How wide is the band gap in Na3PS4? It's 4.05 eV.

Ag5P(S2Cl)2 (E_g = 2.71 eV) is a semiconductor.

Another example is CoPS, with a band gap of 0.4 eV.

How wide is the band gap in KPAuSe3? It's approximately 1.93 eV.